Experimental results

In the laboratory, BAs (F-43m, 300 K) shows a heat capacity of 34.98 J/(mol K).

According to lab measurements, GaTe (C2/m, 298.15 K) has a heat capacity of 48.96 J/(mol K).

In the laboratory, NaH (Fm-3m, 298.15 K) shows a heat capacity of 36.4 J/(mol K).

In the laboratory, K2PtCl4 (P4/mmm, 298.15 K) shows a heat capacity of 180.3 J/(mol K).

In the laboratory, LiBr (Fm-3m, 300 K) shows a heat capacity of 48.9 J/(mol K).

In the laboratory, CeO2 (Fm-3m, 298.15 K) shows a heat capacity of 61.59 J/(mol K).

In the laboratory, Sr2PdO3 (Immm, ceramic, orthorhombic Sr2CuO3 type, 300 K) shows a heat capacity of 127 J/(mol K).

According to lab measurements, Lu2Ge2O7 (P43212, polycrystal, 298 K) has a heat capacity of 220 J/(mol K).

In the laboratory, C (Fd-3m, 298.15 K) shows a heat capacity of 6.14 J/(mol K).

In the laboratory, Mg2Si (Fm-3m, 300 K) shows a heat capacity of 68.01 J/(mol K).

According to lab measurements, BeF2 (P3121, 298.15 K) has a heat capacity of 51.84 J/(mol K).

According to lab measurements, CaAl2Si2O8 (P-1, 298.15 K) has a heat capacity of 211.4 J/(mol K).

In the laboratory, Ir (Fm-3m, 298.15 K) shows a heat capacity of 25.1 J/(mol K).

According to lab measurements, TiBr4 (Pa-3, 298.15 K) has a heat capacity of 132 J/(mol K).

According to lab measurements, Cr (Im-3m, 298.15 K) has a heat capacity of 23.4 J/(mol K).

In the laboratory, C20H12 (P21/c, 298.15 K) shows a heat capacity of 274.9 J/(mol K).

According to lab measurements, BaF2 (Fm-3m, 298.15 K) has a heat capacity of 71.19 J/(mol K).

According to lab measurements, Nd2Hf2O7 (Fd-3m, powder, cubic pyrochlore, 300 K) has a heat capacity of 230 J/(mol K).

In the laboratory, C6Cl4O2 (P21/c, 298.15 K) shows a heat capacity of 193.8 J/(mol K).

According to lab measurements, Na2MoO4 (Fd-3m, 298.15 K) has a heat capacity of 141.7 J/(mol K).

In the laboratory, Te (P3221, 298.15 K) shows a heat capacity of 25.73 J/(mol K).

In the laboratory, BeO (P63mc, 298.15 K) shows a heat capacity of 25.6 J/(mol K).

According to lab measurements, In2Te3 (Imm2, powder, orthorhombic ordered metal-deficient zinc blende, 298.15 K) has a heat capacity of 124.7 J/(mol K).

In the laboratory, CaS (Fm-3m, 300 K) shows a heat capacity of 47.4 J/(mol K).